| Material | Eg (eV) |
|---|---|
| CaNi2 | 0 |
| CaAlSiN3 | 4.91 |